[experimental] BaUO4 (Pbcm): formation enthalpy = -1988 kJ/mol
[experimental] Al3Zr2 (Fdd2, orthorhombic Al3Zr2 type (oF40), 298 K): formation enthalpy = -298 kJ/mol
[experimental] Ir2S3 (Pbcn, 298 K): formation enthalpy = -240 kJ/mol
[experimental] BiSCl (Pnma, give or take 0.023, at 298 K, from decomposition pressures): formation enthalpy = -208 kJ/mol
[experimental] Co2TiAl (Fm-3m, powder, 298 K): formation enthalpy = -220 kJ/mol
[experimental] Li2MnO3 (C2/m, powder): formation enthalpy = -1230 kJ/mol
[experimental] TiRu (Pm-3m, by calorimetry): formation enthalpy = -154 kJ/mol
[experimental] MgTiO3 (R-3, 298 K): formation enthalpy = -1570 kJ/mol